Another example is TlPb2Br0.5I4.5, with a band gap of about 2.39 eV. Bi4ClI3O4 is a semiconductor with a band gap of 1.81 eV. The band gap in CrI3 amounts to 1.2 eV. Eg(Sc(IO3)3) = 4.52 eV. Cs2Sn2IBr5 has a 1.71 eV band gap. Sb0.4Bi0.6SeI possesses a band gap of 1.34 eV.